CeRhAs (Pnma, powder, 250 K): change of lattice constant a with hydrostatic pressure, up to 2.5 GPa | experimental | value -0.108 A/GPa
ZrH2 (I4/mmm, powder): Decrease of lattice constant a per GPa of hydrostatic pressure (-da/dP, positive means a shrinks), from a linear fit over about 1 to 34.9 GPa; a = 3.5215 A at ambient pressure. The source heads it 'linear compressibility' in 1/GPa, but it agrees with the source's own equation of state only as a slope in A/GPa | experimental | value 0.00264 A/GPa